Band gap
- gold dialuminide: 0 eV
- Al2Mg3: 0 eV
- AlPtU: 0 eV
- Al2(FeSi)3: 0.18 eV